Table 4. Band gap of some solids
Material	E_g (eV)
gallium fluoride (GaF3)	9.8
CsGaSnS4	3.02
Ga0.25Al0.75As	2.0
Gd4GaSbS9	2.41
gallium(III) phosphate	7.1
Ga0.6In0.4Sb	0.4